In0.14Ga0.86Sb
Band gap: 0.55 eV

Ca5In2Sb6
Band gap: 0.64 eV

Al0.4Ga0.6Sb
Band gap: 1.16 eV

ScNiSb
Band gap: 0.38 eV

SbI3
Band gap: 2.3 eV

BiSbYO4Cl
Band gap: 2.35 eV

SrRu4Sb12
Band gap: 0 eV

Sb4Br2O5
Band gap: 3.4 eV

AgSbS2
Band gap: 1.72 eV

BaRu4Sb12
Band gap: 0 eV